Reported measurements

## Ca4.85Ce0.02La0.02P3Si0.1O12F0.9Cl0.08 (P63/m)
Measured results
elastic constant C13: 57.5 GPa

## Cd (P63/mmc, 300 K)
Measured results
elastic constant C13: 39.9 GPa

## ZrO2 (P21/c)
Measured results
elastic constant C13: 55 GPa

## Mo5Si3 (I4/mcm)
Measured results
elastic constant C13: 140 GPa

## Zr0.88Ce0.12O2 (P42/nmc)
Measured results
elastic constant C13: 62 GPa

## Ca0.9988Sr0.0012CO3 (Pnma)
Measured results
elastic constant C13: 45.2 GPa

## La1.86Sr0.14CuO4 (I4/mmm, tetragonal)
Measured results
elastic constant C13: 99.2 GPa

## LiTaO3 (R3c, 296 K)
Measured results
elastic constant C13: 83.41 GPa